Measured properties

Experiments find that Dy(HO)3 (P63/m, along c) has a saturation moment per atom of 1.371 μB.
Experiments find that CrSiTe3 (R-3, 2 K) has a saturation moment per atom of 0.572 μB.